Experimental results

| formula | volume change on melting [%], measured |
|---|---|
| Pd (Fm-3m) | 5.9 |